[measured] PdSb (P63/mmc): melting point = 1078 K
[measured] AuGa2 (Fm-3m): melting point = 764 K
[measured] NiAl (Pm-3m): melting point = 1912 K
[measured] LiSCN (Pnma): melting point = 547 K
[measured] Al2Y (Fd-3m): melting point = 1758 K
[measured] ZrAl2 (P63/mmc): melting point = 1897 K
[measured] LiFePO4 (Pnma, polycrystal): melting point = 1223 K
[measured] ZrAl3 (I4/mmm, roughly): melting point = 1850 K
[measured] Tl2Sn(AsS3)2 (P-3, powder): melting point = 763 K
[measured] SrZrO3 (Pm-3m): melting point = 2919 K
[measured] AgSbS2 (Fm-3m): melting point = 787 K
[measured] AlLi (Fd-3m): melting point = 973 K
[measured] Zr7Cu10 (Cmce, polycrystal): melting point = 1178 K
[measured] SrWO4 (I41/a): melting point = 1808 K
[measured] BeI2 (Ibam): melting point = 753 K
[measured] Xe (Fm-3m): melting point = 161.4 K
[measured] InBr3 (C2/m): melting point = 693 K
[measured] Gd (Im-3m): melting point = 1587 K
[measured] Cs2O (R-3m): melting point = 768.1 K
[measured] As2S3 (P21/c): melting point = 585 K
[measured] PuPd3 (Pm-3m): melting point = 1773 K
[measured] FeCl3 (R-3): melting point = 581 K
[measured] Sm2O3 (Im-3m): melting point = 2603 K
[measured] Cs3NdBr6 (Fm-3m): melting point = 1055 K
[measured] Yb2Ga (Pnma): melting point = 928 K
[measured] C2H5Cl (P21/c): melting point = 134 K
[measured] PuO2 (Fm-3m): melting point = 3017 K
[measured] MoPb2O5 (C2/m): melting point = 1223 K
[measured] Na (Im-3m): melting point = 371 K
[measured] CaPb3 (Pm-3m): melting point = 939 K
[measured] KCdF3 (Pm-3m): melting point = 1222 K
[measured] Nd (Im-3m): melting point = 1294 K